{"formula": "CoCu2SnS2Se2 (I-42m, 97% dense, 295 K)", "source": "measured", "transverse speed of sound [km/s]": 2.229}
{"formula": "CaGa6Te10 (R32, ceramic, 95% dense, filled beta-Mn type, CaGa6Te10 type, 298 K)", "source": "measured", "transverse speed of sound [km/s]": 1.668}
{"formula": "Mg3Bi2 (P-3m1, polycrystal)", "source": "measured", "transverse speed of sound [km/s]": 1.522}
{"formula": "V (Im-3m, polycrystal)", "source": "measured", "transverse speed of sound [km/s]": 2.785}
{"formula": "Zn2SiH2O5 (Imm2)", "source": "measured", "transverse speed of sound [km/s]": 2.77}
{"formula": "TiSi2 (Fddd, at room temperature, from the elastic constants, on a single crystal)", "source": "measured", "transverse speed of sound [km/s]": 5.34}